K2Fe4O7 exhibits an energy gap of 1.44 eV.

Bi2O2(OH)(NO3) is characterized by an energy gap of around 3.24 eV.

PdCrO2 is a metal ($E_g$ = 0 eV).

NdCrO3 is known to have an energy gap of 3.1 eV.